Table 8. Band gap of some solids
Material	E_g (eV)
RbBiS₂	1.36
Rb₃Sb₂Br₉	2.48